Measured properties

Experiments find that WO3 (P21/c) has a unit cell of 13.22 Å³ per atom.
Experiments find that C12H16N2NiO8 (C2/m, 123 K) has a unit cell of 9.14 Å³ per atom.
Experiments find that C7H7Cl2NO2S (P-1, 299 K) has a unit cell of 11.86 Å³ per atom.
Experiments find that Mg3Al2Si3O12 (Ia-3d) has a unit cell of a = 11.457 Å, 9.40 Å³ per atom.